The valence and conduction bands of Ga2Se0.6Te2.4 are separated by around 1.2 eV. Consider ZnGaTe₂, which has a bandgap of 1.2 eV.